Band gap
- Ba2As2Se5: 1.45 eV
- Sn2SbS1.5Se0.5I3: 1.55 eV
- Ga2Se0.6Te2.4: 1.2 eV
- In0.4Ga1.6HgSe4: 1.99 eV
- Cu2CdGeS1.6Se2.4: 1.61 eV
- Cd3Se3O10: 4.39 eV
- Tl2Sn(AsSe3)2: 1.08 eV
- Cd0.37Zn0.63Se: 2.23 eV
- Ga0.90In0.10Se: 1.92 eV
- Hg2GeSe4: 1.17 eV